| Material | Band gap (eV) |
|---|---|
| Cu6Si6O18 | 3.52 |
| CeRhAl4Si2 | 0 |
| Cu2.10Zn1.02Ge0.77Si0.20Se4 | 1.41 |
| IrLaSi2 | 0 |
| Cu1.95Zn1.00Ge0.37Si0.64Se4 | 1.78 |
| Ce3I(SiS4)2 | 2.92 |